The band gap in Tl2Sn(AsSe3)2 amounts to around 1.08 eV. SnBi2S4 is a semiconductor whose band gap is around 0.54 eV.